What is the bandgap of RhSe2? It is 0.6 eV. Bi3Re3O11 has no bandgap: it is a metal. What is the bandgap of Re7B3? It has none, as it is a metal. Al6Re has no bandgap: it is a metal. For Re, the bandgap is zero. NbReSi is a metal (Eg = 0 eV).